Values from experiment

CrSBr (Pmmn, nanostructure, 20 nm, 2 K): Saturation magnetostriction of a suspended 20 nm CrSBr flake at 2 K: size of the in-plane strain change, averaged over a and b, when an out-of-plane field (saturating at 1.92 T) turns the layer-alternating antiferromagnet into the state with all Cr spins parallel. Given as a magnitude; the membrane's resonance frequency, and so its tension, is lower with the spins parallel by measurement -> value 1.7 10^-5 strain